CaBi2 is a metal ($E_g$ = 0 eV).

For Ca0.999Eu0.001MgSi2O6, $E_g$ = 7.9 eV.

For CaTl3, the band gap is zero.

Calcium (Ca) has no band gap: it is a metal.

Calcium titanate is known to have a band gap of around 3.5 eV.

Calcium ruthenium trioxide has no band gap: it is a metal.

What is the band gap of CaNi3? It has none, as it is a metal.

For Ca5Al2Sb6, $E_g$ = 0.5 eV.

Pb0.4Ca0.3Sr0.3MoO4 is known to have a band gap of 3.4 eV.

For dicalcium plumbide (Ca2Pb), $E_g$ = 0.46 eV.